How wide is the band gap in CaCd2P2? It's around 1.58 eV. CaAs3 is a narrow-gap material with a band gap of 0.17 eV. What is the band gap of Ca2Ge7O16? It is 5.5 eV. Calcium thioaluminate possesses a band gap of about 4.63 eV.